Cd0.963Mn0.037GeAs2 (I-42d, tetragonal chalcopyrite) was studied experimentally, and its unit cell equals a = 5.942 Å, c = 11.208 Å.

As measured, BeAl2O4 (Pnma, 298 K) is found to have a unit cell of a = 9.396 Å, b = 5.471 Å, c = 4.424 Å, 8.12 Å³ per atom.

YMnO3 (Pnma, powder, orthorhombic perovskite, Pbnm setting) was studied experimentally, and its unit cell equals a = 5.26 Å, b = 5.835 Å, c = 7.356 Å.

As measured, CsTiBr3 (P63/mmc) is found to have a unit cell of a = 7.656 Å, c = 6.357 Å, 32.27 Å³ per atom.

As measured, LiTa3O8 (C2/c) is found to have a unit cell of a = 9.413 Å, b = 11.522 Å, c = 5.05 Å.

BaV2Co3H2O10 (R-3m, 298 K) was studied experimentally, and its unit cell equals a = 5.921 Å, c = 21.016 Å, 11.82 Å³ per atom.

As measured, LiBeAs (P4/nmm) is found to have a unit cell of a = 3.749 Å, c = 6.219 Å, 14.57 Å³ per atom.

Ho2Ni3Si5 (Ibam, polycrystal, 10 K) was studied experimentally, and its unit cell equals a = 9.525 Å, b = 11.059 Å, c = 5.603 Å.

As measured, Na2Cu4S3 (C2/m) is found to have a unit cell of 16.50 Å³ per atom.

AsPdSe (P213) was studied experimentally, and its unit cell equals a = 6.095 Å, 18.87 Å³ per atom.

MgSiO3 (Pbcn) was studied experimentally, and its unit cell equals a = 9.25 Å, b = 8.74 Å, c = 5.32 Å, 10.75 Å³ per atom.

As measured, KVTeO5 (P21/c, 293 K) is found to have a unit cell of 15.41 Å³ per atom.

As measured, Th6Mn23 (Fm-3m, powder) is found to have a unit cell of a = 12.523 Å.

Ag2CrO4 (Pnma) was studied experimentally, and its unit cell equals a = 10.063 Å, b = 7.029 Å, c = 5.54 Å.

CuH9C4SCl (P21/c, 217 K) was studied experimentally, and its unit cell equals 9.80 Å³ per atom.

As measured, CsCuTeS3 (P213) is found to have a unit cell of a = 9.107 Å.

As measured, C22H14 (P-1, powder, 295 K) is found to have a unit cell of a = 6.256 Å, b = 7.813 Å, c = 14.615 Å.

Gd4NiMg (F-43m) was studied experimentally, and its unit cell equals a = 13.761 Å.

MnZnMo3O8 (P63mc, 298 K) was studied experimentally, and its unit cell equals a = 5.789 Å, c = 10.06 Å.

As measured, C8H6OS (P21/c, 298 K) is found to have a unit cell of 10.63 Å³ per atom.

As measured, Hf3.75Zr0.25N2.48 (R-3m) is found to have a unit cell of c = 31.08 Å.

As measured, H7C3SN2O2 (P-1, 300 K) is found to have a unit cell of 10.85 Å³ per atom.

As measured, La2S3 (Pnma) is found to have a unit cell of a = 7.66 Å, b = 4.22 Å, c = 15.95 Å, 25.78 Å³ per atom.

As measured, BaCu2Si2O7 (Pnma) is found to have a unit cell of a = 6.866 Å, b = 13.19 Å, c = 6.909 Å, 13.04 Å³ per atom.

As measured, C7H5N3O6 (P-1, 293 K) is found to have a unit cell of 10.99 Å³ per atom.

As measured, LaIr5 (P6/mmm) is found to have a unit cell of a = 5.399 Å, c = 4.203 Å, 17.68 Å³ per atom.

YbPo (Fm-3m) was studied experimentally, and its unit cell equals a = 6.542 Å, 35.00 Å³ per atom.

GeTe (R3m, powder, rhombohedral distorted rocksalt, hexagonal setting, 309 K) was studied experimentally, and its unit cell equals a = 4.165 Å, c = 10.67 Å.

H6C6BrNO (P21, 293 K) was studied experimentally, and its unit cell equals 11.13 Å³ per atom.

SnPO3F (P21/c) was studied experimentally, and its unit cell equals a = 4.621 Å, b = 12.644 Å, c = 6.194 Å.

As measured, PrMgSn (Pnma, polycrystal, 295 K) is found to have a unit cell of a = 7.69 Å, b = 4.617 Å, c = 9.064 Å.

CrHgF6 (R-3) was studied experimentally, and its unit cell equals a = 5.128 Å, c = 14.265 Å, 13.54 Å³ per atom.